Ce2RhIn8
Band gap: 0 eV

RhSeCl
Band gap: 1.4 eV

LaRh2As2
Band gap: 0 eV

CeRhSi2
Band gap: 0 eV

URhGa
Band gap: 0 eV

LaRhO3
Band gap: 1.6 eV